Table 3. Band gap of some solids
Material	Eg (eV)
Cu₂ZnSiTe₄	1.47
Cd0.37Zn0.63Se	2.23